SnBi2S4 possesses a band gap of approximately 0.54 eV. BiPdSe is a metallic conductor, and has no band gap. The band gap of SrPt2Bi2 is 0 eV, as it is metallic. The valence and conduction bands of BiTeCl are separated by 0.7 eV. BiPdTe is metallic, so its band gap is 0 eV. CaBi2Nb2O9 exhibits a band gap of 3.46 eV.